Measured properties

CrPS4 (C2/m, nanostructure, 5 layers, 2 K): Magnitude of the net magnetic moment per unit area of a five-layer CrPS4 sheet, whose ferromagnetic layers alternate in direction and leave one uncompensated; slightly below the 14.4 muB/nm^2 estimated for one layer from the bulk ordered moment (printed with a minus sign that only marks the domain's direction) | measured | value 12.9 muB/nm^2